nickel orthophosphate
Bandgap: 4.74 eV

tellurium dioxide
Bandgap: 3.8 eV

Na2La2Ti3O10
Bandgap: 3.5 eV

manganese metavanadate
Bandgap: 1.31 eV